Table 5. Band gap of some solids
Material	$E_g$ (eV)
LaVO3	1.1
Sr2V2Se3O13	2.96
BiFeWO6	2.35
IrW3	0